Sr3Ir4Sn13 is a metal, with no band gap. Sr2TaInO6 is characterized by a band gap of 3.84 eV. For SrPtGe3, the band gap is zero. What is the band gap of SrNi5As3? It has none, as it is a metal. Sr3B6Rh8 has no band gap: it is a metal. Strontium yttrate exhibits a band gap of 6.1 eV.